Tantalum mononitride (TaN) is a metallic conductor, and has no band gap. CaTa₄O₁₁ is a wide-gap material. Its band gap is 4.4 eV. For K₃Ta₃Si₂O₁₃, the band gap is 4.1 eV. PbTaSe₂ is metallic, so its band gap is 0 eV. BTa₂ has a band gap of 0 eV. It is a metal. La₃TaO₇ is characterized by a band gap of 4.6 eV.